Values from experiment

compound & method & unit cell \\
\hline
MoCl3 (C2/m) & experiment & 22.22 Å³ per atom \\